Ta2AlC
Band gap: 0 eV

SrCaTa2(NO2)2
Band gap: 2.35 eV

SbTaO4
Band gap: 3.7 eV

Y2Ta2O5N2
Band gap: 2.2 eV